The forbidden gap is 0 eV for Tm2Fe3Si5, 9.4 eV for Al2SiO5, 0 eV for LaIr2Si2 and 0 eV for UIrSi3.